Experiments find that N2O5 (P63/mmc, 298 K) has a formation enthalpy of -43.1 kJ/mol.

Experiment gives ScAs (Fm-3m, 298 K) a formation enthalpy of -268 kJ/mol.

Experiment gives USi (I4/mmm) a formation enthalpy of -87.05 kJ/mol.

Experiments find that CsUF6 (R-3, 298.15 K) has a formation enthalpy of -2739 kJ/mol.

Experiment gives CrF5 (Pbcm, give or take 0.021, at 298 K, from gas-phase and heterogeneous equilibria) a formation enthalpy of -1244 kJ/mol.

Experiments find that Na2CO3 (C2/m, at 298 K) has a formation enthalpy of -1131 kJ/mol.

Experiment gives Ag2SeO4 (Fddd) a formation enthalpy of -421 kJ/mol.

Experiments find that Zn3N2 (Ia-3, powder) has a formation enthalpy of -43.5 kJ/mol.

Experiments find that Lu2O3 (Ia-3, powder, 298.15 K) has a formation enthalpy of -1877 kJ/mol.

Experiments find that Li2C2 (Immm, give or take 0.022, at 298 K, from the heat of hydrolysis) has a formation enthalpy of -59.4 kJ/mol.

Experiments find that NiB (Cmcm) has a formation enthalpy of -46 kJ/mol.

Experiments find that Cd3As2 (I41/acd, give or take 0.017, by solution calorimetry) has a formation enthalpy of -42 kJ/mol.